SmMo6Se8 has a bandgap of 0 eV. It is a metal. For AlMo3, the bandgap is zero. The bandgap of Mo3P is 0 eV, as it is metallic. For BMo2, the bandgap is zero.